How wide is the band gap in YInO3? It's approximately 3.8 eV. E_g(In2Te3) = 1.0 eV. CsIn0.33W1.67O6 (E_g = 3.5 eV) is a wide-gap material. Pd2HfIn is a metallic conductor, and has no band gap. Hf2InC is a metal, with no band gap. Eu3In2P4 is known to have a band gap of 0.5 eV. Ba3Sc1.5In0.5O5Cu2S2 has a 2.8 eV band gap. Ga0.832In0.168As0.134Sb0.866 possesses a band gap of about 0.56 eV. Take the band gap of Al0.25Ga0.25In0.5P to be around 2.25 eV. The conduction band of InAs lies 0.36 eV above its valence band.